The bandgap of CaMnGe2O6 is 3.44 eV. Li2HgGeSe4 exhibits a bandgap of 2.27 eV.